Energy gap
- Li₂Cd₃(SeO₃)₄: 4.88 eV
- dilithium peroxide (Li₂O₂): 3.0 eV
- elemental lithium (Li): 0 eV
- LiEuAsS₃: 2.0 eV
- lithium ditungstate (Li₂W₂O₇): 4.03 eV
- lithium gallium disulfide (LiGaS₂): 4.15 eV
- lithium strontium hexafluoroaluminate (LiSrAlF₆): 10.4 eV
- LiCdP: 1.3 eV
- lithium tantalate (LiTaO₃): 4.7 eV
- lithium bromide (LiBr): 7.6 eV